Laboratory data

compound & method & value [mW/(cm K)] \\
\hline
ReSTe (F-43m, polycrystal, subtracted, 300 K): Lattice thermal conductivity near 300 K of sintered Re1-xWxSTe with up to 5% of Re replaced by W: approximately this value at every W content studied (the value itself, not a change; undoped ReSTe has a total conductivity of 17 mW/(cm K) at 300 K) & experiment & 16 \\